Energy gap
- Na3Cu4S4: 0 eV
- Na2KSb: 1.0 eV
- NaGe3P3: 2.06 eV
- Pb0.975Na0.025Se0.5S0.25Te0.25: 0.28 eV